BiTaO4's band gap is approximately 2.7 eV.

For Ni3Bi2S2, the band gap is zero.

Ti4MnBi2 has a band gap of 0 eV. It is a metal.

How wide is the band gap in Bi2S3? It's 1.3 eV.

Ba2FeBiS5 is a semiconductor whose band gap is 1.28 eV.

AgBiTe2 has a band gap of about 0.3 eV.

Ba3Sn0.87Bi2.13Se8 is known to have a band gap of around 0.79 eV.

Bi1.1Sb0.9Te2S's band gap is around 0.36 eV.

Cs3Sb0.96Bi1.04Cl9 has a 2.83 eV band gap.

It takes 4.1 eV to lift an electron across the band gap of Bi4Ge3O12.